Measured properties

GdN (Fm-3m, film, 13 nm): Low-temperature plateau of the field-cooled magnetisation of a 13 nm AlN-capped GdN film in a 200 Oe in-plane field, too weak to saturate it fully; lower than the 5.5 muB per Gd of an 80 nm film | experimental | value 4.5 muB per Gd